Cs2SnI2Cl2 has a wider bandgap (2.62 eV) than SnSe0.87S0.1I0.03 (0.93 eV). Elemental iodine is characterized by a bandgap of 1.3 eV. The valence and conduction bands of Cs2TiI2Br4 are separated by about 1.38 eV.